Table 3. Forbidden gap of some solids
Material	$E_g$ (eV)
Na3InP2	1.37
NaIn5S8	2.4
InBr	2.13
InGaS3	2.73
CePtIn	0
InGaZnO4	3.5